The bandgap is 2.29 eV in ZnIn₂S₄ (hexagonal), against 1.16 eV in Cd₃In₂Te₆.

The accepted value for the bandgap of sodium indate is 3.9 eV.

The valence and conduction bands of Na₃InP₂ are separated by approximately 1.37 eV.

Indium metal (In) is a metallic conductor, and has no bandgap.

Consider copper indium diselenide, which has a bandgap of around 1.02 eV.